What is the bandgap of Pb3Zr5? It has none, as it is a metal.

The conduction band of PbFe2Te4 lies 0.55 eV above its valence band.

How wide is the bandgap in barium orthoplumbate? It's approximately 1.7 eV.

Pb0.94Ge0.06Se exhibits a bandgap of 0.28 eV.

AgPbSbS3 has a 1.5 eV bandgap.

The bandgap in Rb4Pb(PSe4)2 amounts to approximately 2.22 eV.

What is the bandgap of SrPb3? It has none, as it is a metal.

CsPb2Cl0.93Br4.07 is known to have a bandgap of 3.88 eV.

Going from Pb3Sb8S15 to Ag7PbP3S12, the bandgap rises from 1.6 eV to 2.09 eV.